Na2Ba6Si46 has a band gap of 0 eV. It is a metal. Rb3Na(MoO4)2 possesses a band gap of around 4.84 eV.